Measured properties

YCuO2 (P63/mmc, powder) was studied experimentally, and its unit cell equals a = 3.52 Å, c = 11.42 Å. Li4SnSe4O13 (P212121, 173 K) was studied experimentally, and its unit cell equals a = 12.84 Å, b = 12.93 Å, c = 13.27 Å, 25.0 Å³ per atom. Mn7C3 (Pnma, powder, 298 K) was studied experimentally, and its unit cell equals a = 4.54 Å, b = 6.95 Å, c = 11.97 Å. As measured, SrPd2 (Fd-3m) is found to have a unit cell of a = 7.83 Å, 20.0 Å³ per atom. SiSe2 (Ibam) was studied experimentally, and its unit cell equals b = 9.68 Å. As measured, Sr0.066Bi2Se2.8S0.2 (R-3m, 295 K) is found to have a unit cell of a = 4.14 Å, c = 28.54 Å. As measured, EuIr4In2Ge4 (I-42m) is found to have a unit cell of a = 6.9 Å, c = 8.72 Å. As measured, Tm5Rh2In4 (Pbam, powder, 295 K) is found to have a unit cell of a = 17.95 Å, b = 7.9 Å, c = 3.54 Å. As measured, C3H4O3N (P-1, 120 K) is found to have a unit cell of 8.8 Å³ per atom. As measured, Fe3N (P6322) is found to have a unit cell of a = 4.7 Å, c = 4.38 Å. C10H9N2 (P-1, 110 K) was studied experimentally, and its unit cell equals 9.7 Å³ per atom. MgCuSn (F-43m) was studied experimentally, and its unit cell equals a = 6.22 Å, 20.1 Å³ per atom. As measured, H6C3NO (P-1, 273 K) is found to have a unit cell of 8.3 Å³ per atom. As measured, Cs2Sn0.9778Te0.0222Cl6 (Fm-3m) is found to have a unit cell of a = 10.39 Å. CdC2N10H6Cl2 (P21/c, 296 K) was studied experimentally, and its unit cell equals 11.8 Å³ per atom. Ga0.9866Ta0.8934Nb0.1Cr0.02O4 (P2/c) was studied experimentally, and its unit cell equals a = 4.59 Å, b = 5.57 Å, c = 4.96 Å. La2C3 (I-43d, powder, 300 K) was studied experimentally, and its unit cell equals a = 8.81 Å. Fe3C (Pnma, 4 K) was studied experimentally, and its unit cell equals a = 5.08 Å, b = 6.74 Å, c = 4.51 Å, 9.7 Å³ per atom. As measured, Sr2I2O (Ibam, powder) is found to have a unit cell of a = 7.45 Å, b = 12.98 Å, c = 6.49 Å. Ba3FeIr2O8.5 (P63/mmc, 6-layer polytype) was studied experimentally, and its unit cell equals c = 14.2 Å. As measured, Nd2MgNi2 (P4/mbm) is found to have a unit cell of c = 3.82 Å. CeH18C5ClO10 (P-1, 100 K) was studied experimentally, and its unit cell equals 9.4 Å³ per atom. As measured, Pb0.995Cr0.005Se (Fm-3m) is found to have a unit cell of a = 6.12 Å. As measured, Ti0.9625Cr0.0375O2 (P42/mnm) is found to have a unit cell of c = 2.95 Å.